Y0.667Cu3Ti4O12
Bandgap: 1.8 eV

LaY
Bandgap: 0 eV

yttrium oxysulfide
Bandgap: 4.7 eV

CuYO2
Bandgap: 3.5 eV

YV2Al20
Bandgap: 0 eV

YGe
Bandgap: 0 eV